Reported measurements

compound & method & bulk modulus [GPa] \\
\hline
Gd2Zr2O7 (Fd-3m) & experiment & 174 \\
CuWO4 (P-1, powder, triclinic cuproscheelite) & experiment & 139 \\
Na24Si136 (Fd-3m, powder, clathrate-II, 300 K) & experiment & 82 \\
Na2Mg(CO3)2 (R-3) & experiment & 71 \\
PtN2 (Pa-3) & experiment & 372 \\
W (Im-3m) & experiment & 323 \\
Pu (C2/m, not extrapolated to zero temperature, by resonant ultrasound spectroscopy, on a polycrystal) & experiment & 34 \\
Eu2ZnSb2 (P63/mmc, ceramic, hexagonal, Zn site half occupied) & experiment & 35 \\